Measured properties

compound & method & value [cm2/(V s)] \\
\hline
CdTe (F-43m, 1e+21 carriers per cm³, Hall, 295 K): Room-temperature Hall electron mobility of rocksalt CdTe at 6 GPa, after the pressure-driven change from zinc blende near 4 GPa. It is the mobility itself, not a difference: it fell from 550 cm2/(V s) in the starting n-type zinc blende crystal at ambient pressure, and stays nearly constant from 6 to 10 GPa. The rocksalt phase has about 1e21 electrons per cm3 and is judged semimetallic by the authors & experiment & 3 \\